Reported measurements

| formula | unit cell, experimental |
|---|---|
| DyH2 (Fm-3m) | a = 5.201 Å, 11.72 Å³ per atom |
| Ti4.944Si2.824Al0.232 (P63/mcm) | a = 7.453 Å, c = 5.15 Å |
| H6C3N2O (I41/a, 100 K) | a = 7.622 Å, c = 13.163 Å, 7.97 Å³ per atom |
| C14H20Cl4N2O4U (P-1, 100 K) | 11.34 Å³ per atom |
| Li13P4Br3N10 (Fm-3m, 298 K) | a = 14.11 Å, 11.70 Å³ per atom |
| Cs3Fe2Cl9 (P63/mmc) | a = 7.235 Å, c = 17.78 Å, 28.79 Å³ per atom |
| PbZr0.53Ti0.47O3 (R3m, powder, rhombohedral perovskite, hexagonal setting) | a = 5.765 Å, c = 14.182 Å |
| Ba0.77Sr0.23TiO3 (P4mm, 295 K) | a = 3.976 Å, c = 3.99 Å |
| LiCuSbO4 (Cmc21, powder, orthorhombic Cmc21) | a = 5.749 Å, b = 10.883 Å, c = 9.743 Å |
| K6Al4Si6BH4ClO24 (P-421c) | a = 9.851 Å, c = 13.06 Å, 13.78 Å³ per atom |
| ZrCuSiP (P4/nmm) | a = 3.567 Å, c = 9.447 Å |
| Mg0.8Ni0.2Fe2O4 (Fd-3m, 300 K) | a = 8.352 Å |
| YbGa2 (P63/mmc, 293 K) | a = 4.453 Å, c = 7.197 Å, 20.60 Å³ per atom |
| FePt (P4/mmm, L1_0 tetragonal, 300 K) | a = 3.852 Å, c = 3.713 Å |
| KCa10P7O28 (R3c, 295 K) | a = 10.463 Å, c = 37.241 Å, 12.79 Å³ per atom |
| HoSnRh (P-62m) | a = 7.545 Å, c = 3.771 Å, 20.66 Å³ per atom |
| Cs1.9Sn0.9In0.1I5.8 (Fm-3m, doped, cubic vacancy-ordered double perovskite) | a = 11.655 Å |
| Co0.76Pt0.24 (Fm-3m) | a = 3.67 Å |
| YbAl7Au3 (R-3c) | a = 8.027 Å, c = 21.111 Å, 17.85 Å³ per atom |
| SiPt2 (I4/mmm) | a = 3.948 Å, c = 5.963 Å, 15.49 Å³ per atom |
| C7H6N2O5 (Cc) | 10.44 Å³ per atom |
| CaMnO3 (Pnma, powder) | a = 5.275 Å, b = 7.457 Å, c = 5.267 Å |
| GaC12O5 (P21/c, 298 K) | 14.34 Å³ per atom |
| CaCuP0.7As0.3 (P63/mmc) | a = 4.099 Å, c = 7.831 Å |